K3Ta2S11 possesses a band gap of around 2.21 eV. KSr4B3O9 is a wide-gap material. Its band gap is 3.91 eV. KHfCuSe3 has a band gap of 1.3 eV. E_g(KMnCuTe2) = 0.95 eV.